RuS2 has a wider energy gap (1.3 eV) than RuSb2 (0.3 eV). Ru2Y is metallic, so its energy gap is 0 eV. RuS1.90 is characterized by an energy gap of 1.25 eV. RuSb has no energy gap: it is a metal. BaRu4Sb12 is a metal, with no energy gap. What is the energy gap of B4LuRu4? It has none, as it is a metal. What is the energy gap of La3Ru8B6? It has none, as it is a metal. NbRu3 has no energy gap: it is a metal. Consider CeRu4P12, which has an energy gap of 0.08 eV.